BaHf0.45Zr0.55S3
Band gap: 1.88 eV

RbEuAsS3
Band gap: 2.0 eV